CsAl0.33W1.67O6 is characterized by a band gap of 3.5 eV. The accepted value for the band gap of Gd3WO6Cl3 is 3.65 eV. For BiYWO6, $E_g$ = 2.71 eV. The band gap in NaBi(WO4)2 amounts to about 3.47 eV.